For Li2In2SiS6, the gap is 3.61 eV. CuInGeSe4 exhibits a gap of about 1.26 eV. Indium monotelluride is known to have a gap of around 0.22 eV. The valence and conduction bands of indium monoarsenide are separated by 0.36 eV. Indium borate ($E_g$ = 5.3 eV) is an insulator. The accepted value for the gap of TlPb2Br0.5I4.5 is around 2.39 eV. Niobium(V) iodide (NbI5) is known to have a gap of around 1.0 eV. The conduction band of cuprous iodide (CuI) lies about 3.0 eV above its valence band. Nb3Se12I is characterized by a gap of about 0.2 eV. For Rb2Au2I6, the gap is 1.11 eV.